By experiment, one obtains for AlP (F-43m, indirect absorption edge, 300 K) a band gap of 2.45 eV.
Measurements on Na4MgSi2Se6 (C2, UV-vis-NIR diffuse reflectance) yield a band gap of 2.85 eV.
By experiment, one obtains for Fe0.17ZrSe2 (P-3m1, scanning tunnelling spectroscopy in air, 295 K) a band gap of 0.43 eV.
By experiment, one obtains for Pb2.9SBr1.1I3.0 (P21/m, nanostructure, monoclinic Pb3SBrI3 type, diffuse reflectance) a band gap of 2.22 eV.
By experiment, one obtains for FeAs2 (Pnnm, marcasite, electrical resistivity) a band gap of 0.2 eV.
Measurements on BaCu2SnS1.8Se2.2 (P3121, film, optical absorption) yield a band gap of 1.67 eV.
By experiment, one obtains for LaMnO3 (Pnma, perovskite, optical measurements) a band gap of 1.1 eV.
By experiment, one obtains for Zn4CdS5 (F-43m, 190 nm, optical absorption) a band gap of 3.25 eV.
Measurements on CdS (F-43m, nanostructure, cubic zinc blende, UV-Vis diffuse reflectance) yield a band gap of 2.44 eV.
Measurements on Zn2Mo3O8 (P63mc, photoelectrochemical photocurrent spectrum) yield a band gap of 1.55 eV.
Measurements on HfSe2 (P-3m1, CdI2-type layered hexagonal, optical absorption, 300 K) yield a band gap of 1.22 eV.
Measurements on LaS3Y (P21/m, at an unstated temperature) yield a band gap of 2.0 eV.
By experiment, one obtains for LaVO4 (P21/c, powder, monoclinic monazite) a band gap of 3.5 eV.
By experiment, one obtains for Ba0.928Ca0.072Si2 (Pnma, diffuse reflectance) a band gap of 1.17 eV.
By experiment, one obtains for DyVO4 (I41/amd, powder, diffuse reflectance) a band gap of 3.72 eV.
By experiment, one obtains for Zn2Te3O8 (C2/c, optical absorption) a band gap of 3.75 eV.